ThBe13 is a metal, with no band gap. Another example is Be2SiO4, with a band gap of approximately 8.5 eV. For Be13Eu, the band gap is zero. For BeAu, the band gap is zero. The accepted value for the band gap of Be0.6Zn0.4O is 5.01 eV. Cd0.99Be0.01Te is characterized by a band gap of 1.53 eV.